CsHf0.5W1.5O6
Band gap: 3.5 eV

CsNbWO6
Band gap: 3.5 eV

CsZr0.5W1.5O6
Band gap: 3.5 eV

Cu2WS4
Band gap: 2.1 eV

WO2Cl2
Band gap: 2.8 eV

Nd3WO6Cl3
Band gap: 3.66 eV